| Material | E_g (eV) |
|---|---|
| PbBr₂ | 4.23 |
| CuSbPbS1.5Se1.5 | 1.06 |